Cs₃AuP₂Se₈'s band gap is approximately 2.24 eV.

Au has a band gap of 0 eV. It is a metal.